composition & method & standard entropy [J/(mol K)] \\
\hline
KP(HO2)2 (I-42d, 298.15 K) & experiment & 134.9 \\
Ba2TiO4 (P21/c, 298.16 K) & experiment & 196.6 \\
Fe2O3 (R-3c, powder, 298.15 K) & experiment & 87.3 \\
FeWO4 (P2/c, 298.15 K) & experiment & 131.8 \\
Co (P63/mmc, 298.15 K) & experiment & 30 \\
FeCO3 (R-3c, 298.15 K) & experiment & 95.5 \\
C4H8N2O3 (P21, 298 K) & experiment & 174.4 \\
SrTiO3 (Pm-3m, perovskite, 298 K) & experiment & 109.1 \\
Ag2MoO4 (Fd-3m, 298.15 K) & experiment & 219.9 \\
As2Se3 (P21/c, 298.15 K) & experiment & 193.8 \\
MgSiO3 (P21/c, 298.15 K) & experiment & 67.9 \\
TiO2 (Pbcn, polycrystal, 298.15 K) & experiment & 46.5 \\
MoO3 (Pnma, 298.15 K) & experiment & 77.72 \\
PbS (Fm-3m, 298.15 K) & experiment & 91.7 \\
GaAs (F-43m, 298.15 K) & experiment & 64.1 \\
CaC2 (I4/mmm, 298.15 K) & experiment & 69.99 \\
ZnSO4 (Pnma, 298.15 K) & experiment & 110.5 \\
Mg3N2 (Ia-3, 298.15 K) & experiment & 75.1 \\
LaCl3 (P63/m, 298.15 K) & experiment & 137.6 \\
CuH4Cl2O2 (Pmna, 298 K) & experiment & 195 \\
PdS (P42/m, 298.15 K) & experiment & 51.98 \\
MgTi2O5 (Cmcm, polycrystal, 298 K) & experiment & 129.4 \\
CaMoO4 (I41/a, 298.15 K) & experiment & 122.6 \\
MnO2.01H0.02 (P42/mnm, 298.15 K) & experiment & 52.48 \\